B6P and KBe2BO3F2 have bandgaps of 3.3 and 8.43 eV, respectively.

BP is a semiconductor whose bandgap is around 2.0 eV.

B2Ir3La is a metallic conductor, and has no bandgap.

Consider KZn2BO3Cl2, which has a bandgap of 6.39 eV.

What is the bandgap of YbB6? It is 0.3 eV.